Another example is C10H4N4S4, with a forbidden gap of about 2.61 eV.

Another example is ZnGa2GeN4, with a forbidden gap of 3.02 eV.

With a forbidden gap of approximately 5.96 eV, BN (hexagonal) is an insulator.

C8H22N2OBi2I8 is a semiconductor with a forbidden gap of 1.91 eV.